La4Se3O4 has a 1.89 eV energy gap. SrCdSnSe4's energy gap is 1.54 eV. The energy gap is 2.44 eV in CsCuPSe3, against 0.11 eV in Pb0.83Sn0.17Se.